How wide is the bandgap in Eu4O4Se3? It's 1.26 eV.

For sodium niobium oxide (NaNbO3), Eg = 3.4 eV.

TiSnO3 is a semiconductor whose bandgap is around 1.82 eV.

The bandgap of Sr2InO3CuS (2.29 eV) is narrower than that of CuAl0.75Ga0.25O2 (3.17 eV).

The bandgap of BiOBr0.125I0.875 is approximately 1.75 eV.